Experimental results

According to lab measurements, Er7C2I12N (P-1) has a unit cell of 33.56 Å³ per atom.
In the laboratory, Tb(HO)3 (P63/m) shows a unit cell of a = 6.315 Å, c = 3.603 Å.
According to lab measurements, TmFe4Si2 (P42/mnm, powder) has a unit cell of c = 3.785 Å.
According to lab measurements, La3NbO7 (Cmcm, polycrystal) has a unit cell of a = 11.176 Å, b = 7.639 Å, c = 7.761 Å.
According to lab measurements, Ca1.975Mg0.025SiO4 (P21/c) has a unit cell of a = 5.508 Å, b = 6.754 Å.
In the laboratory, Cu3Au (Fm-3m) shows a unit cell of a = 3.756 Å.
In the laboratory, C5H8O3N4 (P21, 295 K) shows a unit cell of 9.63 Å³ per atom.
According to lab measurements, Ca0.7Sr0.3TiGeO5 (P21/c, 298 K) has a unit cell of b = 8.941 Å.
According to lab measurements, SmFeO3 (Pnma, powder) has a unit cell of a = 5.595 Å, b = 7.707 Å, c = 5.399 Å.
According to lab measurements, C36H32O4 (Pbca, 293 K) has a unit cell of a = 11.368 Å, b = 15.431 Å, c = 15.462 Å.
In the laboratory, SbI3Cl8 (P-1) shows a unit cell of b = 7.126 Å.
In the laboratory, OsC4Cl2O4 (P42/mnm) shows a unit cell of a = 5.806 Å, c = 11.626 Å, 17.81 Å³ per atom.
In the laboratory, RbUF6 (C2/m, 100 K) shows a unit cell of b = 8.017 Å.
In the laboratory, LaB3O6 (C2/c) shows a unit cell of 10.60 Å³ per atom.
In the laboratory, Ba3Ta2Cd0.913Ni0.087O9 (P-3m1) shows a unit cell of a = 5.858 Å, c = 7.225 Å.
According to lab measurements, CdTe0.08S0.92 (F-43m) has a unit cell of a = 5.876 Å.